| formula | transition pressure [GPa], measured |
|---|---|
| Ag3Te2Au (I4132, roughly, to an orthorhombic structure of Ag₂Te type, by x-ray diffraction, on a powder) | 16 |
| Hg3Te2Cl2 (I213, to a polar rhombohedral R3 structure, at room temperature, by x-ray diffraction, on a single crystal) | 16 |